Table 4. Forbidden gap of some solids
Material	$E_g$ (eV)
BiFeWO6	2.35
IrW3	0
Ba1.25Sr0.75ZnWO6	3.34
Ba0.75Sr1.25ZnWO6	3.58
Cu2WS4	2.1
Ba2CaWO6	3.6